Experimental results

In the laboratory, Fe (Im-3m, below 10 K, from the heat capacity) shows a Sommerfeld coefficient of 4.89 mJ/(mol K²). According to lab measurements, LaZn11 (I41/amd) has a Sommerfeld coefficient of 10.3 mJ/(mol K²). According to lab measurements, AlPt (P213, roughly, at low temperatures, from the heat capacity, on a single crystal) has a Sommerfeld coefficient of 0.86 mJ/(mol K²). In the laboratory, LiV2O4 (Fd-3m, extrapolated to 0 K, by heat-pulse calorimetry, on a polycrystal) shows a Sommerfeld coefficient of 426.7 mJ/(mol K²).